CuTaN2 is known to have a forbidden gap of around 1.5 eV.

CaMgZnN2 is a semiconductor with a forbidden gap of approximately 2.45 eV.